For Li3Sb (hexagonal), the band gap is approximately 1.0 eV. The band gap of EuPd2Sb2 is 0 eV, as it is metallic. Mg(SbO3)2 ($E_g$ = 4.05 eV) is a wide-gap material. How wide is the band gap in GaAs0.2Sb0.8? It's approximately 0.68 eV. The valence and conduction bands of Mn(SbO2)2 are separated by 2.65 eV. PdSb is a metal, with no band gap.